SiHO0.14 (E_g = 2.47 eV) is a semiconductor.

The accepted value for the forbidden gap of Mg3Al2Si3O12 is about 8.7 eV.